Values from experiment

[experimental] InN (P63mc): Pressure at which wurtzite InN transforms to the rocksalt structure on compression: value = 13.5 GPa
[experimental] TePd (P63/mmc, powder, 295 K): Pressure at which the room-temperature transition from hexagonal NiAs-type PdTe (P6_3/mmc) to a monoclinic P2_1/c phase is first seen on compression (the two phases coexist there; monoclinic at 19.7 GPa; reversible on release): value = 13.3 GPa
[experimental] CoS2 (Pa-3): Critical pressure at which ferromagnetic order in CoS2 is lost: the Curie temperature (about 122 K at ambient pressure) falls to zero at a first-order ferromagnet-to-paramagnet transition: value = 4.79 GPa
[experimental] V (Im-3m, powder, bcc to rhombohedral): bcc to rhombohedral, He medium: value = 65 GPa
[experimental] TiOCl (Pmmn, powder, orthorhombic Pmmn to monoclinic P2_1/m, 300 K): Pmmn to dimerized P2_1/m, approximate onset: value = 10 GPa
[experimental] Kr (Fm-3m): Pressure at which fcc krypton begins to convert to hcp (as nanometric stacking faults) under static compression; the two phases then coexist up to at least 140 GPa: value = 2.7 GPa
[experimental] YVO4 (I41/amd, powder, 295 K): Onset pressure of the irreversible zircon (I41/amd) to scheelite (I41/a) transition of YVO4 on compression at room temperature; the two phases coexist up to 12.5 GPa: value = 8.5 GPa
[experimental] H4NF (P63mc, powder, 295 K): Pressure above which wurtzite NH4F (phase I) transforms on compression to phase II at room temperature, marked by the sudden loss of its 238 cm-1 Raman lattice mode: value = 0.4 GPa
[experimental] BaO2 (I4/mmm, powder, 300 K): Pressure at which tetragonal I4/mmm BaO2 begins to transform, reversibly, to the orthorhombic Cmmm phase on compression at room temperature (the two phases coexist up to 45 GPa): value = 33.6 GPa
[experimental] Zr (P6/mmm, omega (hexagonal) to beta (bcc), 300 K): onset of omega to beta (bcc) transition on compression: value = 35 GPa
[experimental] PbClF (P4/nmm): Approximate pressure at which initially tetragonal PbFCl becomes monoclinic (P21/m) on compression, its second transition, following the tetragonal-to-orthorhombic one near 18 GPa, by X-ray diffraction: value = 38 GPa
[experimental] TaPbSe2 (P-6m2): Hydrostatic pressure at which the ambient P-6m2 phase of PbTaSe2 undergoes a sharp first-order structural transition at low temperature (a few kelvin), approximate: value = 0.25 GPa